Si3(BiO3)4 is a wide-gap material with a forbidden gap of 4.35 eV.

Sm2CuO4 and NaSbO3 have forbidden gaps of 1.2 and 3.6 eV, respectively.

How wide is the forbidden gap in CaFeOS? It's approximately 1.43 eV.

LiIO3 (Eg = 4.37 eV) is a wide-gap material.

UO3 has a forbidden gap of 2.3 eV.